Take the band gap of LiSAF (LiSrAlF₆) to be 10.4 eV. Ba₂SnS₃F₂ has a band gap of 3.21 eV. What is the band gap of CsPbCO₃F? It is 4.15 eV. Lithium barium fluoride has a 9.8 eV band gap. Potassium calcium fluoride (KCaF₃) has a wider band gap (10.86 eV) than CH₆BF₄N₃ (6.42 eV).